The bandgap of Sr2CrNbO6 is approximately 2.36 eV.

$E_g$(chromium antimony trisulfide) = 0.9 eV.

For cobalt diarsenide, the bandgap is about 0.35 eV.

For cobalt triantimonide, the bandgap is around 0.23 eV.

Dicobalt boride (Co2B) is a metal, with no bandgap.

CeCo3B2 is metallic, so its bandgap is 0 eV.